BaGa₂SiSe₆ (E_g = 2.88 eV) is a semiconductor. PbTe0.5Se0.35S0.15 is known to have a bandgap of around 0.33 eV. For SrGeOSe₂, E_g = 3.16 eV. Hg₃AsSe₄I has a bandgap of 2.13 eV.